For C16H24Cl4CuN2, Eg = 2.53 eV. What is the band gap of Ca5C60? It has none, as it is a metal. The band gap of Mn3SnC is 0 eV, as it is metallic. C4H10N2O4 has a 5.1 eV band gap.